Reported measurements

## CrSi2 (P6222, polycrystal): Cu fraction x on the Si sites up to which Cr(Si1-xCux)2 was obtained as a single-phase solid solution by arc melting and spark plasma sintering (x = 0.04 is 4% of Si replaced by Cu)
Measured results
value: 0.04 fraction of Si sites